The band gap is 3.5 eV in CuSCN, against 3.0 eV in SiC (α). C (diamond) is known to have a band gap of around 5.47 eV. C10H4N4S4 ($E_g$ = 2.61 eV) is a semiconductor. Gd2CCl2 and C5H6ClN3O2 have band gaps of 0.39 and 2.87 eV, respectively.